Laboratory data

SrTi0.97Cu0.03O3 (Pm-3m) by measurement -> unit cell a = 3.912 Å
BaMgP2O7 (P21/c) by measurement -> unit cell 13.47 Å³ per atom
NdSi2Au2 (I4/mmm) by measurement -> unit cell a = 4.28 Å, c = 10.17 Å, 18.63 Å³ per atom
Ag0.8Sb0.8Cd0.4S2 (C2/c, 295 K) by measurement -> unit cell b = 4.39 Å
C10H4F2O2S (Pnma, 120 K) by measurement -> unit cell a = 19.837 Å
Y5(SiSb)2 (Cmce) by measurement -> unit cell a = 14.971 Å, b = 7.855 Å, c = 7.82 Å
LaCo8P5 (Pmmn) by measurement -> unit cell a = 3.596 Å, b = 10.501 Å, c = 9.342 Å, 12.60 Å³ per atom
Mg2SiO4 (Imma) by measurement -> unit cell a = 5.698 Å, b = 11.438 Å, c = 8.257 Å, 9.61 Å³ per atom
Rb2Hg3Sn2S8 (P21/c) by measurement -> unit cell a = 10.132 Å, b = 6.54 Å, c = 13.434 Å
SbI3 (R-3) by measurement -> unit cell a = 7.48 Å, c = 20.9 Å, 42.20 Å³ per atom
CsCdInTe3 (C2/c, 293 K) by measurement -> unit cell 39.58 Å³ per atom
BH5N2F4 (C2/c, 200 K) by measurement -> unit cell 8.66 Å³ per atom
C28H16F6PS4 (P-421c, 298 K) by measurement -> unit cell a = 13.407 Å, c = 6.638 Å, 10.85 Å³ per atom
H12PtC4N2Cl4 (Cmce, 173 K) by measurement -> unit cell a = 12.073 Å, b = 8.698 Å, c = 10.151 Å, 11.59 Å³ per atom
Ag3SbS3 (R3c, powder, 299 K) by measurement -> unit cell a = 11.052 Å, c = 8.718 Å
Ce3MnAl24Cu8 (Pm-3m) by measurement -> unit cell a = 8.38 Å, 16.35 Å³ per atom
PbC6O3N4H6 (P21/c, 298 K) by measurement -> unit cell 10.72 Å³ per atom
Ca0.5Sr0.5TiGeO5 (P21/c, 298 K) by measurement -> unit cell c = 7.178 Å
InPS4 (I-4) by measurement -> unit cell a = 5.623 Å, c = 9.058 Å, 23.87 Å³ per atom
UNiC2 (P4/nmm, polycrystal) by measurement -> unit cell a = 3.512 Å, c = 7.339 Å
CaZnH12C6O12 (C2/c, 292 K) by measurement -> unit cell 9.42 Å³ per atom
Th2Fe17 (C2/m) by measurement -> unit cell 13.90 Å³ per atom
NbNiP2 (Pnma) by measurement -> unit cell a = 5.415 Å, b = 3.348 Å, c = 12.162 Å
Cr0.5Mo0.5B2 (P6/mmm) by measurement -> unit cell a = 3.01 Å, c = 3.12 Å